Ag2Ta4O11 has a band gap of 3.9 eV. For Cu3NaSn2O6, E_g = 2.2 eV. Neodymium gallate (NdGaO3) is a wide-gap material whose band gap is about 3.8 eV. The band gap of BiOBr0.375I0.625 (1.76 eV) is narrower than that of thulium vanadate (TmVO4) (3.7 eV). BaZr0.84Fe0.16O3 is a semiconductor. Its band gap is about 3.0 eV.